The band gap of BaCu2Ge0.3Sn0.7Se4 (1.57 eV) is narrower than that of Rb2CuCl2Br2 (1.88 eV). For Cu, the band gap is zero. Eg(Cu2PbO2) = 1.7 eV. The valence and conduction bands of Cu1.1Al0.9Se1.9 are separated by 2.61 eV. For CuFe2Ge2, the band gap is zero. The band gap of Cu0.11Li0.89GaO2 is around 3.0 eV. CuY is a metal (Eg = 0 eV). Another example is CsCuZrS3, with a band gap of around 1.42 eV. Another example is Cu2ZnSn0.5Ge0.5S4, with a band gap of about 1.94 eV.